Measured properties

Nd (Im-3m) was studied experimentally, and its volume change on melting equals 0.9 %.